Some typical values of the band gap are 3.84 eV for CsDyZnS3, 2.4 eV for BaSnS2, 1.41 eV for SnS0.4Se1.6, 2.38 eV for MgDy2S4, 2.57 eV for PbGeS3 and 0 eV for CoNi2S4.